The energy gap is 7.78 eV for LBO, 0.88 eV for Li3CuO3, 5.0 eV for samarium oxide, 3.5 eV for Na2La2Ti3O10, 3.67 eV for Pb2NbO2(SeO3)2Cl, 4.94 eV for K2HC3N3O3, 1.84 eV for BiOBr0.625I0.375, 4.5 eV for calcium gadolinium aluminate (CaGdAlO4), 4.0 eV for SrSn0.8Al0.2O3 and 3.36 eV for Sr2TiO3F2.